{"formula": "PbO2 (P42/mnm)", "source": "lab-measured", "unit cell": "a = 4.958 Å, c = 3.388 Å, 13.88 Å³ per atom"}
{"formula": "HgCr2Se4 (Fd-3m, cubic spinel, 300 K)", "source": "lab-measured", "unit cell": "a = 10.737 Å"}
{"formula": "K (Im-3m)", "source": "lab-measured", "unit cell": "a = 5.328 Å, 75.62 Å³ per atom"}
{"formula": "Sr3TiCoO6.62 (I4/mmm)", "source": "lab-measured", "unit cell": "a = 3.868 Å, c = 20.235 Å"}
{"formula": "YPtMg (P-62m, powder)", "source": "lab-measured", "unit cell": "a = 7.306 Å, c = 4.076 Å"}
{"formula": "BaCu2Si2O7 (Pnma)", "source": "lab-measured", "unit cell": "a = 6.861 Å, b = 13.175 Å, c = 6.896 Å, 12.99 Å³ per atom"}
{"formula": "H13C6NO4 (P2/c, 298 K)", "source": "lab-measured", "unit cell": "9.75 Å³ per atom"}
{"formula": "PrRh3C (Pm-3m, powder, cubic perovskite)", "source": "lab-measured", "unit cell": "a = 4.187 Å"}
{"formula": "Ag3AsS3 (R3c, 63 K)", "source": "lab-measured", "unit cell": "a = 10.768 Å, c = 8.72 Å, 20.85 Å³ per atom"}
{"formula": "CoCr2O4 (Fd-3m, powder)", "source": "lab-measured", "unit cell": "a = 8.336 Å"}
{"formula": "Mo0.98Co0.02S2 (P63/mmc, nanostructure)", "source": "lab-measured", "unit cell": "a = 3.149 Å"}
{"formula": "RbVP2O7 (P21/c)", "source": "lab-measured", "unit cell": "13.61 Å³ per atom"}
{"formula": "B2O3 (Cmc21, powder)", "source": "lab-measured", "unit cell": "a = 7.804 Å"}
{"formula": "CuI (F-43m)", "source": "lab-measured", "unit cell": "a = 6.054 Å"}
{"formula": "CaAu2O4 (I41/a)", "source": "lab-measured", "unit cell": "a = 5.987 Å, c = 10.043 Å, 12.86 Å³ per atom"}
{"formula": "Mg2Ni3P (R-3m)", "source": "lab-measured", "unit cell": "a = 4.971 Å, c = 10.961 Å"}
{"formula": "C5H4FO (P1, 180 K)", "source": "lab-measured", "unit cell": "9.74 Å³ per atom"}
{"formula": "Gd2O3 (C2/m, powder)", "source": "lab-measured", "unit cell": "a = 14.06 Å, b = 3.572 Å, c = 8.75 Å"}
{"formula": "LiCu2O2 (Pnma, powder, orthorhombic, 300 K)", "source": "lab-measured", "unit cell": "a = 5.729 Å, b = 2.86 Å, c = 12.416 Å"}
{"formula": "BaNi1.734Co0.266As2 (I4/mmm, 250 K)", "source": "lab-measured", "unit cell": "a = 4.114 Å, c = 11.827 Å"}
{"formula": "NaLaP2H4CO7 (P21/c, 298 K)", "source": "lab-measured", "unit cell": "10.98 Å³ per atom"}
{"formula": "Tl2AgI3 (R-3)", "source": "lab-measured", "unit cell": "a = 10.443 Å, c = 19.935 Å, 34.87 Å³ per atom"}
{"formula": "C8H8N4O2 (P21/c, 5-layer polytype, 100 K)", "source": "lab-measured", "unit cell": "a = 6.627 Å, b = 3.962 Å, c = 15.26 Å"}
{"formula": "LaH2.9 (Fm-3m, film)", "source": "lab-measured", "unit cell": "a = 5.616 Å"}